Bandgap
- MnSb2S4: 1.0 eV
- PbBi0.4Sb1.6Te4: 0.16 eV